Table 1. Band gap of some solids
Material	Eg (eV)
LaCrGe₃	0
LaRhIn₅	0
LaNi₉Si₄	0
LaBrC	0
La₂S₃	2.8
LaS1.86Se0.14	2.5
LaCoGe₃	0
LaF₃	9.7
La₂CrO₆	2.39
LaTl₃	0